Table 2. Energy gap of some solids
Material	E_g (eV)
ErV2BiO8	2.63
Er3GaS6	3.08
NaEr(MoO4)2	3.69
CsZnErSe3	2.63
SrEr2S4	3.54
CeErS3	1.3
EuErCuS3	1.93
elemental erbium (Er)	0
EuMn2P2	0.68
EuIr2	0